The bandgap of Ti2S is 0 eV, as it is metallic.

LaOCuS ($E_g$ = 3.1 eV) is a wide-gap material.

Ba2As1.25Sb0.75S5 possesses a bandgap of 1.82 eV.

$E_g$(BaCu3GaS4) = 2.2 eV.

With a bandgap of approximately 2.02 eV, Ba2As2S5 is a semiconductor.

It takes 2.61 eV to lift an electron across the bandgap of CsYbZnS3.

Co9S8 has no bandgap: it is a metal.

The bandgap in MnS2 amounts to 2.0 eV.

SnS1.4Se0.6 possesses a bandgap of 1.65 eV.

The bandgap in Cu2Sn3S7 amounts to 0.93 eV.